Q: What Knoop hardness has been measured for GaP (F-43m)?
A: 8.24 GPa.

Task: give the experimental result for AgCl (Fm-3m, load 1.96 N).
Answer: Knoop hardness 0.0932 GPa

Task: give the experimental result for CaF2 (Fm-3m, load 4.9 N).
Answer: Knoop hardness 1.55 GPa

Q: What Knoop hardness has been measured for Ca3Al2(SiO4)3 (Ia-3d, polycrystal, load 0.98 N)?
A: 11.3 GPa.

Task: give the experimental result for ZnSe (F-43m).
Answer: Knoop hardness 1.34 GPa

Task: give the experimental result for ThO2 (Fm-3m, polycrystal, 98% dense, load 9.81 N).
Answer: Knoop hardness 7.45 GPa

Task: give the experimental result for TlCl (Pm-3m, load 4.9 N).
Answer: Knoop hardness 0.126 GPa